Another example is SrBi₂O₆, with a bandgap of about 1.93 eV.

Bi₄Br₃IO₄ has a 2.02 eV bandgap.

It takes approximately 2.2 eV to lift an electron across the bandgap of Al₂Ag₂Bi₂S₃Cl₈.

The conduction band of Tl₃Bi₃(PS₄)₄ lies 1.88 eV above its valence band.

BiNa is a metallic conductor, and has no bandgap.

How wide is the bandgap in KBiP₂S₆? It's approximately 2.3 eV.

Cs3Bi0.8Sb1.2Br9 possesses a bandgap of around 2.45 eV.

The bandgap in ZnBi₂O₆ amounts to about 1.8 eV.

The valence and conduction bands of BiOI are separated by 1.79 eV.

The valence and conduction bands of Bi2Te1.5S1.5 are separated by around 0.2 eV.